The energy gap is 0.8 eV for Ca3GeO, 3.54 eV for CaMg2AlN3, 2.45 eV for CaMgZnN2, 1.6 eV for Ca2ZnN2, 0 eV for Ca3Pd4Bi8 and 5.05 eV for Ca2SnO4.